The band gap is 2.2 eV for LaSeF (P4/nmm), 11.0 eV for aluminium trifluoride, 0 eV for Hg3TaF6, 6.42 eV for CH6BF4N3, 2.53 eV for LaFS0.81Se0.19 and 4.43 eV for BiB2O4F.